Measured properties

compound	unit cell (measured)
LiSmP4O12 (C2/c, 298 K)	12.56 Å³ per atom
K2LiGaAs2 (Cmce)	a = 12.445 Å, b = 15.243 Å, c = 6.232 Å, 24.63 Å³ per atom
InCuSnS4 (I-4, nanostructure)	a = 5.511 Å, c = 11.13 Å
DyRu3C (Pm-3m, powder)	a = 4.124 Å
ZnFe2As2H2O10 (P21/c)	10.94 Å³ per atom
KBiF6 (P-4c2)	a = 5.248 Å, c = 10.07 Å, 17.33 Å³ per atom
MgFe2P2H18O18 (P-1)	8.58 Å³ per atom
K2TeBr3I3 (P21/c, powder)	a = 7.74 Å, b = 7.85 Å, c = 13.48 Å
FeGe (P213, film)	a = 4.691 Å
LiPrEuH2O2 (I4/mmm, powder, K2NiF4-type tetragonal)	a = 3.605 Å, c = 13.079 Å
H13C5N3O2 (P21/c, 296 K)	7.94 Å³ per atom
Th3Si2 (P4/mbm)	a = 7.835 Å, c = 4.154 Å, 25.50 Å³ per atom
CsSn0.66Ge0.34Br3 (Pm-3m)	a = 5.774 Å
MnCuH20C6O16 (P-1, 293 K)	8.78 Å³ per atom
BaYFe2O5 (Pmma)	a = 8.025 Å, b = 3.838 Å, c = 7.531 Å, 12.89 Å³ per atom
KV3Se2O12 (P63, 298 K)	a = 7.121 Å, c = 11.4 Å, 13.91 Å³ per atom
Ag7AsS6 (P213)	a = 10.475 Å, 20.52 Å³ per atom
Nd(BO2)3 (C2/c)	a = 9.832 Å, b = 8.093 Å, c = 6.377 Å
B10H13I (P21/c, 143 K)	10.36 Å³ per atom
LiAlO2 (P41212)	a = 5.17 Å, c = 6.295 Å, 10.52 Å³ per atom
LaCrSb3 (Pbcm, 293 K)	a = 13.274 Å, b = 6.203 Å, c = 6.109 Å
Pb2SO5 (C2/m)	a = 13.769 Å, b = 5.698 Å, c = 7.079 Å
K2S5O16 (Pbcn)	a = 9.19 Å, b = 10.891 Å, c = 14.522 Å, 15.80 Å³ per atom
SrAuH4F11 (P21/m, monoclinic, 150 K)	a = 5.871 Å, b = 8.126 Å, c = 8.653 Å
HfOs2 (P63/mmc, polycrystal)	a = 5.189 Å, c = 8.487 Å
HoBO3 (C2/c, powder)	a = 11.336 Å, b = 6.55 Å, c = 9.578 Å
Li6Hf2O7 (C2/c)	b = 5.962 Å
NaLaSiS4 (P21/c, 221 K)	c = 6.868 Å
LiAlO2 (Pna21)	a = 5.28 Å, b = 6.3 Å, c = 4.9 Å
ErPd2Pb (Fm-3m)	a = 6.76 Å
CaIr0.5Rh0.5O3 (Cmcm)	a = 3.12 Å, b = 9.865 Å, c = 7.293 Å
FeH9C5N2Cl4 (P21, 300 K)	14.27 Å³ per atom